Laboratory data

[experimental] NiO (Fm-3m, nanostructure, 300 K): Increase in magnetization of NiO nanoparticles on replacing 1% of the Ni by Fe, at 300 K and 30 kOe, after subtracting the linear antiferromagnetic NiO response (positive is a gain; not a low-temperature saturation moment): value = 0.24 emu/g